ZrS3
Band gap: 2.1 eV

Zr5Ge3
Band gap: 0 eV

Ba3Zr2S7
Band gap: 1.28 eV

BaZr0.5Sn0.5O3
Band gap: 4.2 eV